- NaUO3 (Pnma): unit cell (lab-measured) a = 5.905 Å, b = 8.278 Å, c = 5.774 Å, 14.11 Å³ per atom
- Ti2Se (Pnnm): unit cell (lab-measured) a = 11.708 Å, b = 14.668 Å, c = 3.45 Å, 16.46 Å³ per atom
- InNi21B20 (Pm-3m, 80 K): unit cell (lab-measured) a = 7.166 Å, 8.76 Å³ per atom
- Ti5Ni0.45Sb2.55 (I4/mcm): unit cell (lab-measured) a = 10.475 Å, c = 5.242 Å